Table 1. Gap of some solids
Material	Eg (eV)
U₃Bi₄Ni₃	0.1
Cs3Bi2Br4.48Cl4.52	2.78
Ca6Sb0.94Bi1.06N2	1.1
Bi₁₂SnO₂₀	2.86
Cs3Bi0.8Sb1.2Br9	2.45
copper monobromide	2.99
KPb₂Br₅	4.12
Rb₃Bi₂Br₉	2.62
magnesium bromide (MgBr₂)	8.2
Ba1.812H2.618Br	3.1